Values from experiment

Researchers measured Mo0.9Ta0.1Se2 (P63/mmc) and found that its unit cell is a = 3.31 Å, c = 12.83 Å.
Researchers measured H6C2SO2 (Cmcm, 4 K) and found that its unit cell is a = 7.13 Å, b = 7.93 Å, c = 7.18 Å, 9.2 Å³ per atom.